Experimental results

## ZrZn2 (Fd-3m, polycrystal): Ferromagnetic Curie temperature of Zr1-xNbxZn2 with 8% of the Zr replaced by Nb (x = 0.08); Nb lowers it continuously from that of undoped ZrZn2 (uncertainty 0.1 K)
Measured results
value: 1.2 K

## YTiO3 (Pnma, powder): Approximate Ni/Ti order-disorder temperature of YTi0.5Ni0.5O3 (half of the Ti replaced by Ni): rock-salt B-site order (P21/n) below, disordered orthorhombic perovskite (Pbnm) above
Measured results
value: 1700 K

## LaMnSi (P4/nmm): Néel temperature of LaMnSi, below which the Mn spins order as a C-type antiferromagnet (neighbours antiparallel within each (001) Mn plane, parallel from one plane to the next, moments along c)
Measured results
value: 295 K

## Fe2O3 (R-3c, powder): Morin (spin-reorientation) temperature of bulk hematite: on cooling, the canted, weakly ferromagnetic antiferromagnet with spins in the basal plane becomes a pure antiferromagnet with spins almost along the hexagonal c axis
Measured results
value: 259.1 K

## TiAu (Pmma, polycrystal): Antiferromagnetic Néel temperature under 18.1 GPa of quasi-hydrostatic pressure (30.7 K at 2.2 GPa in the same sample)
Measured results
value: 24.7 K

## Ti2CuS4 (Fd-3m): Spin-glass freezing temperature of spinel CuCr0.8Ti1.2S4 (40% of the Ti in CuTi2S4 replaced by Cr)
Measured results
value: 5.8 K

## CsPbF3 (Pm-3m, powder): Temperature at which cubic Pm-3m CsPbF3 changes discontinuously, on cooling, to a polar rhombohedral R3c perovskite with ferroelectric-type cation displacements (the observed low-temperature phase is R3c, not Amm2 or I4/mcm); uncertainty 5 K
Measured results
value: 187 K

## CaMn2P2 (P-3m1): Néel temperature of CaMn2P2: first-order transition to an antiferromagnetic cycloid with propagation vector (1/6, 1/6, 0), spins in the ab plane turning by 60° between neighbours of each Mn plane, the two Mn planes of a bilayer antiparallel
Measured results
value: 70 K